Table 5. Band gap of some solids
Material	Eg (eV)
lutetium pyrosilicate	7.15
LaPdSi₃	0
ZnCe₆Si₂S₁₄	1.8
LaN₅Si₃	4.5
ReSi1.75	0.15
Y6Si2.5S14	2.4